What is the bandgap of ScVO4? It is about 3.49 eV.

MgBi2O6 and Fe(IO3)3 have bandgaps of 1.8 and 2.1 eV, respectively.

YbNbO4 possesses a bandgap of about 4.9 eV.